BaTi2O5 is characterized by a band gap of about 3.4 eV. NdCuO2 ($E_g$ = 3.14 eV) is a wide-gap material. Ba3Y4O9 is an insulator with a band gap of 5.59 eV. The band gap of Tb4Ti(SeO)4 is 0.33 eV. With a band gap of 3.39 eV, Nb3O7F is a wide-gap material. For Li2IrO3, $E_g$ = 0.34 eV.